PtBiSe
Bandgap: 0 eV

Bi2W2O9
Bandgap: 3.0 eV

Bi1.5Sb0.5YO4Cl
Bandgap: 2.1 eV

BiMn2O5
Bandgap: 1.2 eV

BiI3
Bandgap: 1.7 eV

Ba5In4Bi5
Bandgap: 0 eV

Ba2TbBiO6
Bandgap: 0.92 eV

Cs3Sb0.48Bi1.52Cl9
Bandgap: 2.88 eV

Sb0.4Bi0.6SeI
Bandgap: 1.34 eV

Bi3In5
Bandgap: 0 eV